| Compound | Gap (eV) |
|---|---|
| Sr₂Mg(BO₃)₂ | 7.21 |
| lanthanum manganite | 1.1 |
| lutetium orthovanadate | 3.8 |
| BiCuTeO | 0.4 |
| YSeBO₂ | 3.45 |
| lanthanum aluminium oxide | 5.6 |
| dipraseodymium trioxide | 3.8 |
| lead bismuth oxybromide (PbBiO₂Br) | 2.47 |
| VAl(TeO₄)₂ | 2.9 |
| SnI₂(O₃F)₂ | 4.08 |